Al₂₃O₂₇N₅
Band gap: 6.2 eV

Li0.02Mg0.99Zr0.99N2
Band gap: 2.0 eV